Reported measurements

As measured, MnCO3 (R-3c, calcite-type) is found to have a unit cell of a = 4.768 Å, c = 15.635 Å.
LiEu3O4 (Pnma) was studied experimentally, and its unit cell equals a = 11.535 Å, b = 3.48 Å, c = 11.565 Å, 14.51 Å³ per atom.
CaPSe3 (P21/c) was studied experimentally, and its unit cell equals 24.90 Å³ per atom.
As measured, GdNiC2 (Amm2) is found to have a unit cell of a = 3.649 Å, b = 4.518 Å, c = 6.077 Å.
YbSbPd (F-43m) was studied experimentally, and its unit cell equals a = 6.456 Å, 22.42 Å³ per atom.
KCuTe (P63/mmc) was studied experimentally, and its unit cell equals a = 4.46 Å, c = 9.95 Å, 28.57 Å³ per atom.
Cs2ZnBi2S5 (Pnma, 153 K) was studied experimentally, and its unit cell equals a = 15.763 Å, b = 4.096 Å, c = 18.197 Å.
Nb3Ge (Pm-3n, film) was studied experimentally, and its unit cell equals a = 5.152 Å.
ErMg (Pm-3m) was studied experimentally, and its unit cell equals a = 3.756 Å, 26.49 Å³ per atom.
C22H12N2O2S (P-1, 173 K) was studied experimentally, and its unit cell equals 10.21 Å³ per atom.
As measured, H7C2SN3 (P21/c, 298 K) is found to have a unit cell of 9.57 Å³ per atom.
YHg2 (P6/mmm) was studied experimentally, and its unit cell equals a = 4.771 Å, c = 3.536 Å, 23.23 Å³ per atom.
As measured, ZrN (Fm-3m) is found to have a unit cell of a = 4.63 Å, 12.41 Å³ per atom.
W18O49 (P2/m) was studied experimentally, and its unit cell equals 13.18 Å³ per atom.
As measured, BaEu2NiO5 (Immm) is found to have a unit cell of a = 3.802 Å, b = 5.854 Å, c = 11.512 Å, 14.24 Å³ per atom.
As measured, WSe2 (P63/mmc, 2H hexagonal) is found to have a unit cell of a = 3.282 Å, c = 12.96 Å.
As measured, Zr0.88Y0.12Ni2 (Fd-3m) is found to have a unit cell of a = 6.937 Å.
C5H4NO (P-1, 100 K) was studied experimentally, and its unit cell equals 9.26 Å³ per atom.
As measured, RbUF5 (P21/c, 295 K) is found to have a unit cell of 16.43 Å³ per atom.
NaH4ClO2 (P21/c, 150 K) was studied experimentally, and its unit cell equals 11.84 Å³ per atom.
C8H7 (C2/c, 223 K) was studied experimentally, and its unit cell equals 8.54 Å³ per atom.
NiSi (Pmmn, powder) was studied experimentally, and its unit cell equals b = 3.273 Å.
COSCl2 (P21/c, 130 K) was studied experimentally, and its unit cell equals 22.16 Å³ per atom.
Ba0.795Eu0.207Ti1.03O2.92 (Pm-3m) was studied experimentally, and its unit cell equals a = 3.986 Å.